| Material | E_g (eV) |
|---|---|
| BaCeCuS3 | 1.8 |
| Cu6Ge6O18 | 3.47 |